LaNiO3 (R-3c): Highest Rh content x at which LaNi1-xRhxO3 keeps the rhombohedral R-3c structure of LaNiO3 as a single phase. Structural distortion grows as Rh replaces Ni, and an immiscibility gap from x = 0.15 to 0.25 separates this phase from the orthorhombic Pnma perovskite by measurement -> value 0.15 Rh fraction x of the Ni sites